The bandgap of Gd3Al5O12 is 5.87 eV. The accepted value for the bandgap of GdAlO3 is 7.08 eV. Eg(Gd2CuO4) = 1.41 eV. GdNbO4 (Eg = 4.93 eV) is a wide-gap material.